composition & method & value [m_e] \\
\hline
AlPd5I2 (I4/mmm, nanostructure, 2 layers): Cyclotron effective mass of the small electron Fermi pocket at M in a two-layer (001) sheet of metallic Pd5AlI2, against 0.16 m_e measured on bulk crystals in the same work; the authors regard it as unchanged by thinning & experiment & 0.18 \\